Laboratory data

formula	formation enthalpy (experimental) [kJ/mol]
Pr2O3 (P-3m1, powder, 298.15 K)	-1810
YPt3 (Pm-3m, give or take 0.021, by direct synthesis calorimetry)	-348
PdS2 (Pbca, 298 K)	-78.21
LiAl (Fd-3m)	-48.6
USi3 (Pm-3m)	-132.2
AlCl3 (C2/m, 298 K)	-705.5
PNO (I-42d, 298 K)	-371.7
ScIr (Pm-3m, powder)	-179.4
SnSe2 (P-3m1, 298 K)	-120
NaMgH3 (Pnma, from hydrogen's equilibrium pressures)	-145
Ti2Ni (Fd-3m)	-75.9
NaZnF3 (Pnma, powder, 298 K)	-1341